Nb2CS2
Band-gap energy: 0 eV

LuC2
Band-gap energy: 0 eV

C26H16
Band-gap energy: 1.4 eV

MoC0.5
Band-gap energy: 0 eV